Values from experiment

composition, source, value [GPa]
Sb (Im-3m): Pressure above which the Sb-Bi solid solution with 92 at.% of the Sb replaced by Bi (Bi0.92Sb0.08) transforms on compression from the incommensurate host-guest phase to the bcc (Im-3m) phase, experimental, 10
"SiO2 (P42/mnm): Pressure of the ferroelastic transition from rutile-type stishovite to the CaCl2-type (Pnnm) phase at room temperature under quasi-hydrostatic compression, where C11 - C12 falls to zero", experimental, 55
"SiO2 (P3121, 873 K): Elastic constant C33 of quartz after heating changes it from trigonal alpha (P3121/P3221) to hexagonal beta (P6222/P6422), at 600 °C. An absolute value, not a difference; up from 107.2 GPa in the same crystal as alpha-quartz at 19 °C", experimental, 112.9
"RuO2 (P42/mnm, 295 K): Critical pressure of the second-order ferroelastic transition from rutile (P42/mnm) to the CaCl2 type (Pnnm) on quasi-hydrostatic compression at room temperature, from a power-law fit to the octahedral tilt angle", experimental, 12.8
"PbCl2 (Pnma): Zero-pressure bulk modulus B0 = -V dP/dV of cotunnite PbCl2, from an equation-of-state fit to volume against pressure below the transition at 16 GPa (fitted with B0' = 7.4)", experimental, 34
"Sr(FeAs)2 (I4/mmm): Approximate critical pressure at which the antiferromagnetic (spin-density-wave) ordering temperature of SrFe2As2, 205 K at ambient pressure, and the coupled orthorhombic distortion are suppressed to zero", experimental, 4.8
"TbMnO3 (Pnma, orthorhombic perovskite, 11 K): cycloidal to E-type antiferromagnetic order", experimental, 4.5
"Li3P (P63/mmc, powder): Volume response of hexagonal Li3P to pressure (all-round compression in a diamond anvil cell, not biaxial strain): zero-pressure bulk modulus B = -V dP/dV, 30 ± 3 GPa, from a third-order Birch-Murnaghan fit to volumes measured below the transition near 6 GPa", experimental, 30
"PbCl2 (Pnma, powder): Pressure at which compressed cotunnite PbCl2 (ninefold Pb) transforms to a tenfold-coordinated, distorted Co2Si-type phase, indexed as monoclinic", experimental, 16
"TiC (Fm-3m, powder, 300 K): Resistance of the cubic TiC cell volume to quasi-hydrostatic pressure, K0 = -V dP/dV at zero pressure and 300 K (positive: the cell shrinks), from an equation-of-state fit for the cubic phase with K0' = 6.5; uncertainty 2 GPa", experimental, 235
"AgC4N3 (Ima2, powder): Hydrostatic pressure by which the powder has changed reversibly from the orthorhombic Ima2 phase to a related phase of monoclinic or lower symmetry; an upper bound on the transition, with Ima2 still stable at 0.615 GPa", experimental, 0.672
"ZnSiP2 (I-42d): Lower end of the pressure range (27 to 30 GPa) over which chalcopyrite ZnSiP2 transforms on compression to the cation-disordered rock-salt structure, with loss of optical transmission", experimental, 27